Reported measurements

## Cs2Ni(PS3)2 (P21/c): Unit-cell volume (two formula units) with all Cs replaced by Rb, in isostructural Rb2NiP2S6; down from 579.7 A^3 in Cs2NiP2S6
Measured results
value: 546 A^3

## C5H5N3O (P-1, powder, 295 K): Unit-cell volume (two molecules) of triclinic delta-pyrazinamide compressed to 1.647 GPa at 295 K, down from 278.39 cubic angstroms at 0.013 GPa
Measured results
value: 248.18 A^3

## LaNbO4 (C2/c, polycrystal, 90% dense): Unit-cell volume (4 formula units) of monoclinic LaNbO4 with 10% of Nb replaced by As, at room temperature (undoped: 332.79 A^3)
Measured results
value: 333.8 A^3

## P (R-3m, 298 K): Volume of the two-atom rhombohedral cell of A7 phosphorus under 9.72 GPa of hydrostatic pressure at 298 K (down from 29.209 A^3 at 6.05 GPa)
Measured results
value: 27.918 A^3

## SiO2 (P3221): Unit-cell volume (three SiO2 units) of alpha-quartz under 9.89 GPa of hydrostatic compression; it shrinks from 112.968 A^3 at ambient pressure
Measured results
value: 95.871 A^3

## LaGaO3 (R-3c): Volume of one GaO6 octahedron in R-3c LaGaO3 at a hydrostatic pressure of 8.127 GPa; absolute value, down from 10.066 A^3 at 2.356 GPa
Measured results
value: 9.782 A^3

## LaNbO4 (C2/c, powder, 293 K): Unit-cell volume (4 formula units) of monoclinic LaNbO4 with 25% of Nb replaced by Sb, at 20 °C
Measured results
value: 337.58 A^3

## LaOF (R-3m): Room-temperature volume of two formula units of tetragonal P4/nmm LaOF, larger than the 95.82 A^3 of two formula units of rhombohedral R-3m LaOF (Zachariasen's cells)
Measured results
value: 97.67 A^3